Table 5. Energy gap of some solids
Material	E_g (eV)
NaMnPO₄	5.18
K0.5Bi0.5TiO3	3.01